Q: What unit cell has been measured for CaPH5O6 (Cc, 250 K)?
A: 9.43 Å³ per atom.

Q: What unit cell has been measured for NiIr2S4 (Fd-3m, powder, 295 K)?
A: a = 9.754 Å.